Another example is Na6Si3S8O, with a band gap of 3.57 eV. La4FeSb2S10 is a semiconductor. Its band gap is about 1.0 eV. Consider Cd(LuS2)2, which has a band gap of 2.5 eV. How wide is the band gap in K2Hg6S7? It's approximately 1.51 eV.